HgMg
Energy gap: 0 eV

mercury indium sulfide (HgIn2S4)
Energy gap: 2.0 eV

mercury chromium sulfide (HgCr2S4)
Energy gap: 1.4 eV

Cd0.2995Hg0.7005Te
Energy gap: 0.23 eV